Consider NdCuO2, which has a band gap of 3.14 eV.

For Nd4(GeS4)3, $E_g$ = 2.62 eV.

Nd2SO2 is a wide-gap material with a band gap of around 4.28 eV.

The band gap of neodymium gallate (NdGaO3) is around 3.8 eV.